Thorium(IV) carbide is a metallic conductor, and has no band gap. C₁₆H₂₂Br₆F₂N₂Sn has a wider band gap (2.58 eV) than BC₂N (2.0 eV). C₆Li has no band gap: it is a metal. What is the band gap of LuCoC₂? It has none, as it is a metal. The band gap of rubidium graphite (RbC₈) is 0 eV, as it is metallic. C₃₀H₃₈N₂O₂S₂ has a band gap of approximately 2.52 eV. For BaC₆, the band gap is zero. What is the band gap of Mo₂Ti₂AlC₃? It has none, as it is a metal. The valence and conduction bands of C₄H₁₀N₂O₄ are separated by 5.1 eV.